Laboratory data

When NaMnF3 (Pnma, in a G-type pattern, at low temperature) is measured, the magnetic order is antiferromagnetic.

Researchers measured FeGa3 (P42/mnm, a diamagnet, up to 300 K, by magnetic susceptibility and heat capacity, on a single crystal) and found that its magnetic order is none.

When Ba4O10Ru3 (Cmce, with only the Ru at the trimers' ends ordered, at low temperature) is measured, the magnetic order is antiferromagnetic.

When Ca2FeReO6 (P21/c, powder, monoclinic double perovskite, low-temperature phase 1, 2 K) is measured, the magnetic order is ferrimagnetic.

Researchers measured Mn2In2O7 (Fd-3m, from the spontaneous magnetisation, at low temperature) and found that its magnetic order is ferromagnetic.

When Sr2LuRuO6 (P21/c, in a type I fcc pattern, by neutron diffraction) is measured, the magnetic order is antiferromagnetic.

Researchers measured NpSn3 (Pm-3m, at low temperature) and found that its magnetic order is antiferromagnetic.

Researchers measured NdMg3 (Fm-3m, powder, cubic BiF3-type) and found that its magnetic order is antiferromagnetic.

When UAlIr (P-62m, by magnetisation measurements, on a single crystal, at low temperature) is measured, the magnetic order is ferromagnetic.

Researchers measured LuMn6Sn6 (P6/mmm, in a flat spiral of ferromagnetic (001) layers, at 2 K, by neutron diffraction) and found that its magnetic order is antiferromagnetic.

When CePt3B (P4mm, probably canted, with weak ferromagnetism, down to 1.8 K, by magnetic susceptibility, on a polycrystal) is measured, the magnetic order is antiferromagnetic.

When Ta2FeO6 (P42/mnm, at 2 K, by neutron Laue diffraction, on a single crystal) is measured, the magnetic order is antiferromagnetic.

When CoV3O8 (Ibam, alpha, orthorhombic Ibam, 5 K) is measured, the magnetic order is antiferromagnetic.

When RhGe (P213, down to 2 K, by magnetometry, on a single crystal) is measured, the magnetic order is none.

When LiV2O4 (Fd-3m, down to 0.03 K, by nuclear magnetic resonance, on a polycrystal) is measured, the magnetic order is none.

Researchers measured LaNi9Si4 (I4/mcm, a Pauli paramagnet, from magnetic and thermodynamic properties) and found that its magnetic order is none.